The valence and conduction bands of Cu2ZnGeS4 (orthorhombic) are separated by 2.1 eV. The forbidden gap of indium gallium zinc oxide is 3.5 eV. The forbidden gap of MgZn2 is 0 eV, as it is metallic. How wide is the forbidden gap in InGaZn9O12? It's around 3.02 eV.